Measured properties

Sr2MnGe2O7 (P-421m, in a G-type pattern) | experimental | magnetic order antiferromagnetic
CeGe12Pt4 (Im-3) | experimental | magnetic order none
CuMnO2 (C2/m, of the Mn moments, in a triclinic distortion of the structure, at 1.5 K, by polarised neutron scattering, on a powder, for Mn) | experimental | magnetic order antiferromagnetic
PrB6 (Pm-3m, with k = (1/4, 1/4, 1/2), at 1.74 K, by neutron diffraction, on single crystals and polycrystals) | experimental | magnetic order antiferromagnetic
Pr2Re3Si5 (P4/mnc, of the Pr moments, at 2 K, by magnetic susceptibility and magnetisation, on a single crystal, for Pr) | experimental | magnetic order antiferromagnetic
NiPS3 (C2/m, monoclinic layered honeycomb) | experimental | magnetic order antiferromagnetic
RhGe (P213, down to 2 K, by magnetometry, on a single crystal) | experimental | magnetic order none
FeNb3S6 (P6322, intercalated 2H-NbS2 with ordered root3 x root3 superlattice) | experimental | magnetic order antiferromagnetic
GdAg (Pm-3m, by magnetisation measurements) | experimental | magnetic order antiferromagnetic
La0.65Ce0.05Sr0.3MnO3 (R-3c, ceramic, rhombohedral perovskite) | experimental | magnetic order ferromagnetic
ErMnO3 (P63cm, hexagonal) | experimental | magnetic order ferrimagnetic
CaCu3O12Sn4 (Im-3, at low temperature) | experimental | magnetic order ferromagnetic
CaNi2P2 (I4/mmm) | experimental | magnetic order none
VCrMoO7 (P-1, of the Cr moments, at 5 K, by neutron diffraction, on a powder, for Cr) | experimental | magnetic order antiferromagnetic
YNi4B (P6/mmm, at 5 K, from the magnetic susceptibility) | experimental | magnetic order none
Am (P63/mmc) | experimental | magnetic order none
Dy2Be2GeO7 (P-421m, by magnetisation and heat capacity, at low temperature) | experimental | magnetic order antiferromagnetic
LiV(SiO3)2 (C2/c, down to 5 K, by nuclear magnetic resonance, on a powder) | experimental | magnetic order antiferromagnetic
MnCoP (Pnma) | experimental | magnetic order ferromagnetic
EuCd2P2 (P-3m1, trigonal CaAl2Si2-type) | experimental | magnetic order antiferromagnetic
NpCl3 (P63/m, down to 2.7 K, from the magnetic susceptibility) | experimental | magnetic order none
GdSi (Pnma, by magnetisation measurements, on a single crystal, at low temperature) | experimental | magnetic order antiferromagnetic
Ca(MnSb)2 (P-3m1, with a magnetic cell the same as the crystal's, by neutron diffraction, on a powder, at low temperature) | experimental | magnetic order antiferromagnetic
Sr3NiPtO6 (R-3c, down to 0.04 K, by muon spin relaxation, on a powder) | experimental | magnetic order none
CeIn3 (Pm-3m, cubic AuCu3 type) | experimental | magnetic order antiferromagnetic
Y2V2O7 (Fd-3m, at 1.8 K, by magnetometry, on a film) | experimental | magnetic order ferromagnetic
Ba3Ir2MgO9 (P63/mmc) | experimental | magnetic order none
LaNi9Si4 (I4/mcm, a Pauli paramagnet, from magnetic and thermodynamic properties) | experimental | magnetic order none
PrNi2B2C (I4/mmm, of the Pr moments, k = (0, 0, 1), at low temperature, for Pr) | experimental | magnetic order antiferromagnetic
UPd2Al3 (P6/mmm, at low temperature) | experimental | magnetic order antiferromagnetic
TmMnO3 (Pnma, powder, orthorhombic perovskite, Pnma setting, 2 K) | experimental | magnetic order antiferromagnetic
SrCo2Ge2 (I4/mmm) | experimental | magnetic order none